Table 3. Band gap of some solids
Material	Eg (eV)
Cs2SnBr4.25Cl1.75	3.33
Cs₂HfCl₆	5.6
Cs₂AgTlCl₆	1.96
CsYbZnS₃	2.61
CsI₃	1.79
Cs₂HgGe₃S₈	3.27
Cs₂FeP₂Se₆	2.02
Cs₂HgSe₂	2.9
CsPbPSe₄	2.08
Cs₂SnGeBr₆	1.9